NiMnSb is a metallic conductor, and has no bandgap. Take the bandgap of Li2MnSn3S8 to be about 1.28 eV.